Another example is KPAuSe₃, with a band gap of 1.93 eV.

Au₅Al₂ has no band gap: it is a metal.

The valence and conduction bands of CuAuSe₄ are separated by about 0.52 eV.

The band gap of La₂Au₃Sn₆ is 0 eV, as it is metallic.

Take the band gap of Rb₃AuP₂Se₈ to be 2.22 eV.

What is the band gap of Pb₂As₂S₅? It is around 1.64 eV.

For ZnAs₂, the band gap is about 0.92 eV.

BaMn₂As₂ has a wider band gap (0.86 eV) than In₃GaAs₄ (0.57 eV).

With a band gap of around 1.7 eV, Ga2.25As0.75Se2.25 is a semiconductor.